Zn0.07Ga0.93N0.93O0.07 has a band gap of 2.89 eV. Fe(IO3)3 has a band gap of about 2.1 eV. Consider ScV0.5P0.5O4, which has a band gap of 3.46 eV. Tm(IO3)3 exhibits a band gap of 4.1 eV. AgInO2 has a 1.92 eV band gap. Y2InSbO7 exhibits a band gap of about 2.62 eV.